## Si2Ni (Fm-3m): Pressure near which the electrical resistance of NiSi2 passes through a broad hump on compression to 30 GPa in a diamond anvil cell (hysteretic on release, and accompanied by growing structural disorder)
Measured results
value: 12 GPa

## Ga2O3 (C2/m): Zero-pressure bulk modulus of bulk β-Ga2O3 from an equation-of-state fit to its volume under pressure, with the pressure derivative B0' fixed at 4
Measured results
value: 184 GPa